Values from experiment

| composition | value [muB per Cr atom], measured |
|---|---|
| Cr2CdS4 (Fd-3m): Approximate saturated magnetic moment per Cr atom in the ferromagnetic ground state of CdCr2S4 (Cr spins parallel) | 3 |